Measured properties

Measurements on KY2Ti2S2O5 (P4/mmm) yield a unit cell of a = 3.72 Å, c = 14.87 Å, 17.1 Å³ per atom.